Ge0.946Sn0.054 is a semiconductor with a bandgap of approximately 0.61 eV.

LiSn has no bandgap: it is a metal.

Niobium-three-tin is a metal, with no bandgap.

The bandgap in Sn4Se3S amounts to around 0.94 eV.

The bandgap of BaGa2SnSe6 (1.95 eV) is narrower than that of CsInSn2S6 (2.47 eV).

For Ce3Sn, the bandgap is zero.

It takes around 4.0 eV to lift an electron across the bandgap of Li2SnTeO6.

For Cs2SnBr4.25Cl1.75, $E_g$ = 3.33 eV.

Li2BaSnS4 is characterized by a bandgap of 3.07 eV.